Y4GaSbS9
Energy gap: 2.06 eV

InTlSnS4
Energy gap: 1.8 eV

Na2ZnSnS4
Energy gap: 3.1 eV

Ba3FeS4Cl
Energy gap: 1.65 eV